compound, source, direction of the moments
"Ni2SnU2 (P4/mbm, of the U moments, at 5 K, by neutron diffraction, on a single crystal, for U)", experimental, along c
"CrAs (Pnma, turning in a double helix)", experimental, in the plane perpendicular to the 6.2 Å axis
"DyCrO3 (Pnma, of the Cr moments, for Cr)", experimental, along the 7.55 Å axis
"HoAuSn (P63mc, at 1.6 K, by neutron diffraction)", experimental, along c
"CoMnO3 (R-3, at 100 K, by torque magnetometry, on a film)", experimental, in the basal plane
YFeO3 (Pnma), experimental, along the 5.3 Å axis
"Fe3Ge (P63/mmc, at 2 K, from magnetisation curves, on a single crystal)", experimental, in the basal plane
"DyNi2P2 (I4/mmm, of the Dy moments, by neutron diffraction, on a powder, for Dy)", experimental, along c
"CrGeTe3 (R-3, at 2 K, by magnetometry, on a single crystal)", experimental, along c
"SrMn2Sb2 (P-3m1, from the magnetic susceptibility's anisotropy, on a single crystal)", experimental, in the basal plane
"CsMnCl3 (R-3m, at liquid-helium temperature, by neutron diffraction, on a powder)", experimental, in the basal plane
"NdMnGe (P4/nmm, of the Nd moments, at 2 K, by neutron diffraction, for Nd)", experimental, in the basal plane
"La2Co2Se2O3 (I4/mmm, with nearest neighbours' moments at right angles, at 10 K, by neutron diffraction, on a powder)", experimental, in the basal plane
Ba2NiTeO6 (R-3m), experimental, along c
"Fe3Sn (P63/mmc, at 2 K, by magnetometry, on a single crystal, only weakly favoured over other directions in the basal plane)", experimental, along a
"ZnCr2O4 (Fd-3m, in a non-collinear order in the tetragonal phase's basal plane, at a low temperature, by neutron diffraction, on a powder)", experimental, along [110] and [1-10]
"CrGe3Sm (P63/mmc, at 1.8 K, by magnetisation measurements, on a single crystal)", experimental, along c
"Ba3NbFe3Si2O14 (P321, by neutron scattering)", experimental, in the basal plane
"Co (Fm-3m, at 77 K, on a thick single-crystal film)", experimental, along [111]
"Cu5SnU (P63/mmc, at 1.4 K, by neutron diffraction, on a powder)", experimental, along c
"NdFeO3 (Pnma, of the Fe moments, below the spin reorientation, for Fe)", experimental, along the 7.76 Å axis
"CeAg2Ge2 (I4/mmm, at 2 K, by magnetisation, on a single crystal)", experimental, along a
"TbSb (Fm-3m, at a low temperature, by neutron diffraction)", experimental, along [111]
"NdSe (Fm-3m, at 4.2 K, by neutron diffraction)", experimental, along [111]
"NdCo4B (P6/mmm, at a low temperature)", experimental, in the basal plane
"PrCo2P2 (I4/mmm, at 1.5 K, by neutron diffraction, on a polycrystal)", experimental, along c
"TlFeSe2 (C2/m, by magnetic susceptibility, on a single crystal)", experimental, perpendicular to the 5.49 Å axis
"PrRu2Si2 (I4/mmm, of the Pr moments, by magnetic measurements, on a single crystal, for Pr)", experimental, along c
"Fe2P (P-62m, at 10 K, by neutron diffraction, on a powder)", experimental, along c
"Cu2Ge2Tb (I4/mmm, below 9.6 K, by magnetic x-ray scattering, on a single crystal)", experimental, along [110]
"ZnMn2O4 (I41/amd, by neutron diffraction, on a single crystal)", experimental, along c
"CrAsRh (P-62m, of the Cr moments, at 2 K, from the magnetic susceptibility, on a single crystal, for Cr)", experimental, in the basal plane